Y3Ga5O12
Gap: 6.6 eV

CuGa0.3Al0.7O2
Gap: 2.1 eV

TbMn2O5
Gap: 1.4 eV

As2O3
Gap: 4.0 eV

Ba2CaWO6
Gap: 3.6 eV

InOOH
Gap: 3.7 eV